Sr(ZnSb)2 is a narrow-gap material. Its band gap is about 0.27 eV. Take the band gap of SrGeOS2 to be 3.9 eV.